Li2SnS3's band gap is about 2.38 eV. Going from Pb19As26S58 to CuPS3, the band gap rises from 1.59 eV to 2.2 eV. For Yb2S3, E_g = 2.38 eV. The band gap of PdPS is approximately 1.4 eV. With a band gap of 3.51 eV, Li2Ga2GeS6 is a wide-gap material.